Task: give the experimental result for C10H8Cl2F2N2Pt (P-1, 150 K).
Answer: unit cell a = 6.956 Å, b = 7.019 Å, c = 7.63 Å

Q: What unit cell has been measured for K3Fe5P6O24 (C2/c, 293 K)?
A: 14.05 Å³ per atom.